Ga0.6In0.4As
Band-gap energy: 0.9 eV

Li5GaSe4
Band-gap energy: 3.2 eV

Ga2Sn2S5
Band-gap energy: 2.14 eV

GdAG
Band-gap energy: 5.87 eV